| Material | Band gap (eV) |
|---|---|
| USn3 | 0 |
| UPd2Al3 | 0 |
| UIrSi3 | 0 |
| UIrGe | 0 |
| UPb3 | 0 |
| InRh2U2 | 0 |